Experimental results

SrO (Fm-3m, 298.15 K) | experimental | standard entropy 55.5 J/(mol K)
Mo (Im-3m, 298.15 K) | experimental | standard entropy 28.7 J/(mol K)
MgTi2O5 (Cmcm, polycrystal, 298 K) | experimental | standard entropy 125 J/(mol K)
KClO4 (Pnma, 298.15 K) | experimental | standard entropy 151 J/(mol K)